| Crystal | Band gap (eV) |
|---|---|
| Sr3MgSi2O8 | 5.96 |
| MgSiAs2 | 1.83 |
| MgBr2 | 8.2 |
| MgZn3Te4 | 2.4 |
| CaMg2AlN3 | 3.54 |
| Hg0.85Mn0.15Se | 0.41 |
| YMn2O5 | 1.21 |
| Mn | 0 |
| MnAl6 | 0 |
| Cd0.95Mn0.05Te | 1.66 |